AgLa3GeS7
Band gap: 2.5 eV

LaScO3
Band gap: 6.0 eV